How wide is the band gap in Ba2ZnCu2(SeO)2? It's about 2.22 eV.

The conduction band of copper scandium oxide (CuScO2) lies 3.5 eV above its valence band.

The valence and conduction bands of CuNb3O8 are separated by around 1.3 eV.

CuNbO3 (monoclinic) has a wider band gap (2.0 eV) than Cu7GeSe5I (1.37 eV).

Sr2ZnCu2(SeO)2 is a semiconductor with a band gap of 2.16 eV.